CsHf0.5W1.5O6 is known to have a bandgap of 3.5 eV. The accepted value for the bandgap of Bi2W2O9 is 3.0 eV. Li4WO5 is a wide-gap material. Its bandgap is about 4.0 eV. The conduction band of copper tungstate (CuWO4) lies 2.3 eV above its valence band. Tungsten monoboride (WB) is a metal (E_g = 0 eV). Silver tungsten oxide has a 3.21 eV bandgap.